{"formula": "Al2O3 (R-3c, along c, 300 K)", "source": "experimental", "linear thermal expansion coefficient [10⁻⁶/K]": 5.9}
{"formula": "NaClO3 (P213, 284.55 K)", "source": "experimental", "linear thermal expansion coefficient [10⁻⁶/K]": 42.81}
{"formula": "Mg2SiO4 (Pnma, powder, 298 K)", "source": "experimental", "linear thermal expansion coefficient [10⁻⁶/K]": 8.87}
{"formula": "AlNi (Pm-3m, polycrystal, 293 to 473 K)", "source": "experimental", "linear thermal expansion coefficient [10⁻⁶/K]": 14}
{"formula": "SmBe13 (Fm-3c, powder, NaZn13-type cubic, 300 K)", "source": "experimental", "linear thermal expansion coefficient [10⁻⁶/K]": 7.1}
{"formula": "CrB2 (P6/mmm, powder, in the basal plane, 300 K)", "source": "experimental", "linear thermal expansion coefficient [10⁻⁶/K]": 10.8}
{"formula": "Sn0.9Ge0.1Te (Fm-3m, 313 to 673 K)", "source": "experimental", "linear thermal expansion coefficient [10⁻⁶/K]": 18.9}
{"formula": "NaFeO2 (R-3m, along a, at 300 K, by synchrotron x-ray diffraction, on a powder)", "source": "experimental", "linear thermal expansion coefficient [10⁻⁶/K]": 10.7}
{"formula": "Na2SO4 (Fddd, powder, along b, 303 K)", "source": "experimental", "linear thermal expansion coefficient [10⁻⁶/K]": 39}
{"formula": "In4Sn3O12 (R-3, ceramic, rhombohedral fluorite-derived M7O12, 295 to 1628 K)", "source": "experimental", "linear thermal expansion coefficient [10⁻⁶/K]": 9.79}
{"formula": "Sn (Fd-3m, powder, 295 K)", "source": "experimental", "linear thermal expansion coefficient [10⁻⁶/K]": 4.7}
{"formula": "Ti (P6/mmm, polycrystal, in the basal plane, 300 K)", "source": "experimental", "linear thermal expansion coefficient [10⁻⁶/K]": 8.44}
{"formula": "Pt (Fm-3m, 293 K)", "source": "experimental", "linear thermal expansion coefficient [10⁻⁶/K]": 8.9}
{"formula": "Cu (Fm-3m, 293 K)", "source": "experimental", "linear thermal expansion coefficient [10⁻⁶/K]": 16.7}
{"formula": "AgBr (Fm-3m, 295 K)", "source": "experimental", "linear thermal expansion coefficient [10⁻⁶/K]": 34.1}
{"formula": "SiO2 (P3121, along c, 293 K)", "source": "experimental", "linear thermal expansion coefficient [10⁻⁶/K]": 6.8}
{"formula": "Al0.68Sc0.32N (P63mc, film, in the basal plane, 338 K)", "source": "experimental", "linear thermal expansion coefficient [10⁻⁶/K]": 4.18}
{"formula": "GdVO4 (I41/amd, powder, along c, 303 to 1173 K)", "source": "experimental", "linear thermal expansion coefficient [10⁻⁶/K]": 10.1}
{"formula": "Ce (Fm-3m, 295 K)", "source": "experimental", "linear thermal expansion coefficient [10⁻⁶/K]": 6.3}
{"formula": "Ti3SiC2 (P63/mmc, polycrystal, along c, 298 to 1273 K)", "source": "experimental", "linear thermal expansion coefficient [10⁻⁶/K]": 9.7}
{"formula": "Hf3SnO8 (Pbcn, 303 to 1073 K)", "source": "experimental", "linear thermal expansion coefficient [10⁻⁶/K]": 4}
{"formula": "MgSiO3 (Pnma, give or take 2.7, from 298 to 381 K, by x-ray diffraction, on a single crystal)", "source": "experimental", "linear thermal expansion coefficient [10⁻⁶/K]": 7.3}
{"formula": "Ca (Fm-3m, 298 K)", "source": "experimental", "linear thermal expansion coefficient [10⁻⁶/K]": 22.3}
{"formula": "Dy2Hf2O7 (Fm-3m, 298 K)", "source": "experimental", "linear thermal expansion coefficient [10⁻⁶/K]": 7.69}
{"formula": "Al2SiO5 (P-1, 293 to 673 K)", "source": "experimental", "linear thermal expansion coefficient [10⁻⁶/K]": 7.83}
{"formula": "Ti3AlCN (P63/mmc, 99% dense, 298 to 1273 K)", "source": "experimental", "linear thermal expansion coefficient [10⁻⁶/K]": 7.2}
{"formula": "Zn3V2O8 (Cmce, along c, 299 to 873 K)", "source": "experimental", "linear thermal expansion coefficient [10⁻⁶/K]": 13.2}
{"formula": "PdSn4 (Ccce, 298 K)", "source": "experimental", "linear thermal expansion coefficient [10⁻⁶/K]": 18}
{"formula": "UNiGa (P-62m, 300 K)", "source": "experimental", "linear thermal expansion coefficient [10⁻⁶/K]": 11.3}
{"formula": "LiInSe2 (Pna21, powder, along a, 303 to 703 K)", "source": "experimental", "linear thermal expansion coefficient [10⁻⁶/K]": 8.1}
{"formula": "LiBr (Fm-3m, 300 K)", "source": "experimental", "linear thermal expansion coefficient [10⁻⁶/K]": 49.8}
{"formula": "PtSn4 (Aea2, along a, 298 K)", "source": "experimental", "linear thermal expansion coefficient [10⁻⁶/K]": 12.65}